La2Co2Se2O3's band gap is around 1.4 eV. La4Ti3O12 (E_g = 3.9 eV) is a wide-gap material. La2CuSbS5 is known to have a band gap of around 2.06 eV. The accepted value for the band gap of lanthanum sesquitelluride (La2Te3) is about 1.4 eV.